Li2SrGeS4
Band gap: 3.75 eV

CdAg2(PS3)2
Band gap: 2.49 eV

BaSF
Band gap: 2.7 eV

Ag6PS5Br
Band gap: 1.95 eV